Reported measurements

- TlBiS2 (R-3m): bulk modulus (experimental) 37.6 GPa
- Mg0.215Fe0.762O (Fm-3m): bulk modulus (experimental) 148 GPa
- ZnS (P63mc): bulk modulus (experimental) 76 GPa
- BiS2 (C2/m, powder, monoclinic high-pressure phase): bulk modulus (experimental) 35.5 GPa
- PbTe (Fm-3m, rock salt, 0 K): bulk modulus (experimental) 45.6 GPa
- GdMnO3 (Pnma, powder, orthorhombic perovskite, 300 K): bulk modulus (experimental) 175 GPa
- LiCl (Fm-3m, 4.2 K): bulk modulus (experimental) 35.4 GPa
- La2(WO4)3 (C2/c, powder): bulk modulus (experimental) 63.4 GPa
- U3Si (I4/mcm): bulk modulus (experimental) 101.8 GPa